Table 6. Band gap of some solids
Material	Eg (eV)
B6Si	0.5
Ga0.995B0.005Se	1.96
CrB2	0
UB4	0
Ca3B6Rh8	0
YMoB4	0.28